It takes 4.6 eV to lift an electron across the bandgap of Gd2SO2.

Gallium(II) sulfide (GaS) is a semiconductor. Its bandgap is approximately 2.5 eV.